The forbidden gap is 0 eV for Ce2Rh3Si5 and 0 eV for Ce7Ni3.